| Material | $E_g$ (eV) |
|---|---|
| ZnCd₄Te₅ | 1.64 |
| Cd0.37Zn0.63Se | 2.23 |
| Hg0.316Cd0.684Se | 1.03 |
| Cd0.95Be0.05Te | 1.64 |
| cadmium metastannate | 3.0 |
| Zn0.33Cd0.67Se | 1.99 |